| Compound | Energy gap (eV) |
|---|---|
| PrLuSe3 | 1.56 |
| Mg2GeSe4 | 2.02 |
| Zn0.33Cd0.67Se | 1.99 |
| YbSe | 1.35 |